PtCo has a band gap of 0 eV. It is a metal.

PtGa2 has no band gap: it is a metal.

PtSn is metallic, so its band gap is 0 eV.

Ge12Pt4Th is a metal (E_g = 0 eV).